The band gap of Ge5La is 0 eV, as it is metallic. Manganese aluminum germanide (MnAlGe) is a metal, with no band gap.